How wide is the energy gap in ThSO? It's around 2.22 eV. Thorium disilicide is a metal (E_g = 0 eV). Thoria (ThO₂) has a 5.75 eV energy gap. Thorium(IV) nitride (Th₃N₄) has a 1.7 eV energy gap.